For CsMg0.25W1.75O6, the band gap is around 3.5 eV.

Mg0.375Mn0.625GeN2 is a semiconductor. Its band gap is 2.7 eV.

With a band gap of approximately 0.24 eV, Mg3Sb1.2Bi0.8 is a narrow-gap material.

MgBr₂ is an insulator whose band gap is about 8.2 eV.